[experimental] C14H7O3 (P21/c): unit cell = 10.24 Å³ per atom
[experimental] Cs2Ni3S4 (Fmmm): unit cell = b = 10.038 Å
[experimental] YbBr3 (R-3, powder): unit cell = a = 6.98 Å, c = 19.106 Å
[experimental] Fe0.42Ti2S4 (C2/m, 295 K): unit cell = a = 12.924 Å, b = 3.423 Å, c = 5.948 Å
[experimental] Ba(BrO3)2 (C2/c): unit cell = a = 13.315 Å, b = 7.902 Å, c = 8.58 Å
[experimental] BH4C6NClO2F3 (C2/c, 120 K): unit cell = 12.17 Å³ per atom
[experimental] Nd2Mo4O15 (P-1, 293 K): unit cell = 15.33 Å³ per atom
[experimental] C10H10Br8N2Sn (P-1, 293 K): unit cell = 16.66 Å³ per atom
[experimental] CoRuMnSi (Fm-3m): unit cell = a = 5.78 Å
[experimental] Mo0.79W0.21Te2 (Pmn21, 300 K): unit cell = c = 13.855 Å
[experimental] CsFe2Se3 (Cmcm, powder, 300 K): unit cell = b = 11.83 Å
[experimental] LaRhAsO (P4/nmm): unit cell = c = 8.469 Å